The band gap in Bi₄Ti₃O₁₂ amounts to 3.1 eV.

HoBi has no band gap: it is a metal.

Pd₃Bi₂Se₂ is a metal (Eg = 0 eV).

CsBiC₄ is metallic, so its band gap is 0 eV.